Yttrium aluminum garnet is characterized by a gap of about 6.5 eV.

With a gap of 2.2 eV, Al0.66In1.34Se3 is a semiconductor.

Consider aluminium phosphate (AlPO4), which has a gap of about 8.1 eV.

Al0.2Ga0.8Sb's gap is around 0.94 eV.